The forbidden gap is 0 eV for LuPd2Sn, 2.0 eV for SiSn2S4, 0.91 eV for SnS0.3Se0.7 and 1.66 eV for ZnSnP2 (chalcopyrite).